Forbidden gap
- NaEr(MoO4)2: 3.69 eV
- Cu3NaSn2O6: 2.2 eV